Band gap
- Li0.062Ni0.938O: 3.89 eV
- LiGaO2: 5.6 eV
- Li5GaSe4: 3.2 eV
- Li3Sb (hexagonal): 1.0 eV
- LiC12: 0 eV
- LiAsSe2: 1.06 eV
- LiGa0.55In0.45Te2: 1.84 eV
- Li3GaN2: 4.15 eV
- Li2CuMo2O8: 1.54 eV
- LiLa3SnS7: 2.4 eV